Some typical values of the bandgap are 3.0 eV for Bi₂Ti₂O₇, 0 eV for Ti₂InC, 3.17 eV for Ti0.995Cu0.005O2 and 0.38 eV for Gd₄Ti(SeO)₄.